Li3VO4's band gap is 3.87 eV.

The band gap in Bi2O2(BO2(OH)) amounts to around 2.85 eV.

The conduction band of Co(IO3)2 lies 3.7 eV above its valence band.

Another example is Ti0.875V0.125O2, with a band gap of around 2.59 eV.

The valence and conduction bands of La2NiO4 are separated by 4.0 eV.

With a band gap of 3.02 eV, InGaZn9O12 is a wide-gap material.